Band gap
- BPS4: 3.3 eV
- Ag6PS5Br: 1.95 eV
- Cd2P3I: 1.74 eV
- TlBiP2S6: 1.81 eV
- Pb3P2S8: 2.4 eV
- Ga0.2In0.8P: 1.54 eV
- Cu3PSe4: 1.35 eV
- As0.19P0.81: 0.2 eV
- BaPtP: 0 eV
- Cs2FeP2Se6: 2.02 eV